Measured properties

| composition | value [GPa], measured |
|---|---|
| GaN (P63mc, 1420 K): Pressure at which wurtzite GaN transforms to the rocksalt structure when heated to 1420 K, against about 47 GPa at 300 K: heating lowers the transition pressure | 42 |